Ag2GeTe3 has a 0.25 eV band gap. TbCo9Si4 is a metallic conductor, and has no band gap. CsCdTbSe3's band gap is about 2.67 eV. The accepted value for the band gap of Lu0.5Tb0.5VO4 is 3.0 eV. KTbSe4 ($E_g$ = 1.65 eV) is a semiconductor. Consider TbMn2O5, which has a band gap of around 1.4 eV.